Forbidden gap
- La3Ga5.5Nb0.5O14: 3.95 eV
- AgGaGe2Se6: 2.15 eV
- UGa2: 0 eV
- gallium telluride (GaTe): 1.66 eV